PdH is metallic, so its band gap is 0 eV. PdGa5 is a metal, with no band gap. EuPdIn has a band gap of 0 eV. It is a metal. What is the band gap of AsPd5? It has none, as it is a metal.